Some typical values of the band gap are 1.52 eV for CuHgSCl, 2.85 eV for Cs3Sb1.7Bi0.3Cl9, 2.79 eV for CsPbBr0.6Cl2.4, 3.2 eV for thallium(I) chloride, 3.0 eV for cesium antimony chloride and 0.85 eV for gadolinium sesquichloride (Gd₂Cl₃).